The conduction band of KB3P2S10 lies 3.49 eV above its valence band.

Ga0.2In0.8P has a gap of around 1.54 eV.

The gap of BaGe7P12 is around 1.6 eV.

PRuTi has a gap of 0 eV. It is a metal.

What is the gap of Ti2Te2P? It has none, as it is a metal.

Consider KP15, which has a gap of 1.8 eV.